Reported measurements

| formula | unit cell, measured |
|---|---|
| PH3O4 (P21/c) | 10.02 Å³ per atom |
| DySnPd2 (Fm-3m) | a = 6.72 Å, 18.97 Å³ per atom |
| CaTiSiO5 (P21/c) | c = 7.057 Å |
| Na3PuO4 (Fmmm, 298 K) | a = 6.651 Å, b = 9.634 Å, c = 13.303 Å, 13.32 Å³ per atom |
| Cs2PtCl6 (Fm-3m, powder, 299 K) | a = 10.215 Å |
| CaZn2As2 (P-3m1) | a = 4.162 Å, c = 7.01 Å, 21.03 Å³ per atom |
| SiH11C6N2Cl2OF3 (P21/c, 173 K) | 11.60 Å³ per atom |
| C7H8ClNO3S (Cc, 173 K) | 10.41 Å³ per atom |